YbPd has no gap: it is a metal. YbZnSn is metallic, so its gap is 0 eV. YbNbO₄ is characterized by a gap of about 4.9 eV. NaYbS₂'s gap is 2.7 eV. LaYbS₃ is a semiconductor. Its gap is 1.6 eV. Y₂GdSbO₇ has a 2.44 eV gap.